## RbI (Fm-3m): Pressure at which RbI transforms from the NaCl-type (B1) to the CsCl-type (B2) structure (1e9 dyne/cm2 is 1 kbar)
Experimental results
value: 3.97 1e9 dyne/cm2

## RbI (Fm-3m): Pressure at which rock-salt (B1) RbI transforms to the CsCl-type (B2) structure (1e9 dyne/cm2 is 1 kbar)
Experimental results
value: 3.97 1e9 dyne/cm2